FeCo (Pm-3m, film, 10 nm, 300 K): Room-temperature saturation moment of B2-ordered Co2FeAl (CoFe with half of the Fe replaced by Al), per four-atom Co2FeAl unit, that is per two CsCl-type cells | measured | value 4.9 muB per Co2FeAl (four atoms)